Values from experiment

## NiF2 (P42/mnm, film): Approximate Fe fraction x in antiferromagnetic FexNi1-xF2 at which the spontaneous magnetisation after field cooling changes direction: perpendicular to the c axis for smaller x, along the c axis for larger x
Measured results
value: 0.1 Fe fraction x of the metal sites